With a bandgap of 6.2 eV, KI is an insulator. The bandgap of K is 0 eV, as it is metallic. K8Na3Tl13 is a metal (Eg = 0 eV). KAg3Se2 is a semiconductor whose bandgap is approximately 1.0 eV.